The accepted value for the band gap of Ba2Si5N8 is 4.43 eV. How wide is the band gap in LiGaSiS4? It's approximately 4.11 eV. Mo5SiB2 is a metal, with no band gap. For USi3, the band gap is zero.